Table 1. Band gap of some solids
Material	E_g (eV)
Ti75Nb25	0
K7NbAs4	1.8